Some typical values of the band gap are 0.08 eV for TiSe2, 3.94 eV for Ca3Ti2O7, 2.25 eV for CoTiO3, 0 eV for Ti3Se4, 3.18 eV for Ti0.993V0.007O2 and 0 eV for CaTl3.